AgSbS2 (C2/c, powder, 295 K) | measured | unit cell a = 12.86 Å, c = 13.23 Å
CHN5O3 (Cc, 173 K) | measured | unit cell 11.2 Å³ per atom
CeAl2Pd2 (P4/nmm, 293 K) | measured | unit cell a = 4.4 Å, c = 9.87 Å, 19.1 Å³ per atom
Ca4Si2O7F2 (P21/c) | measured | unit cell 13.4 Å³ per atom
C7H6ClNO5 (P21, 120 K) | measured | unit cell 10.4 Å³ per atom
C12H16Cl4N2O6Pd (P-1, 173 K) | measured | unit cell 11.3 Å³ per atom
WP (Pnma, powder, MnP-type orthorhombic, Pnma setting, 300 K) | measured | unit cell a = 5.72 Å, b = 3.24 Å, c = 6.21 Å
Na5SnAs3 (P21/c) | measured | unit cell 24.8 Å³ per atom
GdOs2 (P63/mmc) | measured | unit cell a = 5.32 Å, c = 8.84 Å, 18.0 Å³ per atom
InGa(CuTe2)2 (I-42d) | measured | unit cell a = 6.1 Å, c = 12.24 Å
TePb (Fm-3m) | measured | unit cell a = 6.34 Å, 31.9 Å³ per atom
LaPtSi (I41md, polycrystal) | measured | unit cell a = 4.25 Å, c = 14.53 Å
AsS (P21/c, 296 K) | measured | unit cell 24.9 Å³ per atom
Li(SiRh)2 (P4/mbm) | measured | unit cell a = 6.98 Å, c = 2.75 Å
SmOF (Fm-3m) | measured | unit cell a = 5.56 Å
CrSnRh2 (I4/mmm) | measured | unit cell a = 4.09 Å, c = 7.16 Å